SnZr0.58Ti0.42Se3 is a semiconductor. Its band gap is 0.78 eV. The valence and conduction bands of YCuOSe are separated by about 2.58 eV. Pb2GeSe4 (E_g = 1.42 eV) is a semiconductor. The band gap is 2.96 eV in Sr3Ge2O4Se3, against 0.12 eV in GaNb4Se8. Pb2Ge(SeO3)4 is a wide-gap material whose band gap is 4.1 eV. For HfS0.4Se1.6, E_g = 1.35 eV. It takes 1.86 eV to lift an electron across the band gap of Cu1.96Zn0.99Ge0.28Si0.74Se4. Li2MnSnSe4 and beryllium selenide (BeSe) have band gaps of 2.03 and 4.2 eV, respectively.